Values from experiment

| compound | unit cell, measured |
|---|---|
| GeN3F7 (Pbam, 273 K) | a = 11.6 Å, b = 11.61 Å, c = 5.92 Å, 18.1 Å³ per atom |
| LiZnN (F-43m) | a = 4.88 Å, 9.7 Å³ per atom |
| YbBi2BrO4 (P4/mmm) | a = 3.85 Å, c = 9.13 Å, 16.9 Å³ per atom |
| NdMn2Si2 (I4/mmm) | a = 4.01 Å, c = 10.55 Å, 17.0 Å³ per atom |
| FeGa3 (P42/mnm, powder, tetragonal) | a = 6.27 Å, c = 6.56 Å |
| C4H5O2N3 (P21, 170 K) | 9.9 Å³ per atom |
| PH5CN2O3 (P-1, 296 K) | 9.3 Å³ per atom |
| Tb4RuMg (F-43m, powder) | a = 13.71 Å |
| Hf0.952Zr0.048Si (Pnma) | a = 6.88 Å, b = 3.77 Å, c = 5.22 Å |
| Al2Ru (Fddd) | c = 8.78 Å |
| CrSb2 (Pnnm) | a = 6.03 Å, b = 6.87 Å, c = 3.27 Å, 22.6 Å³ per atom |
| C7H6Cl2N2S (P-1, 291 K) | 12.7 Å³ per atom |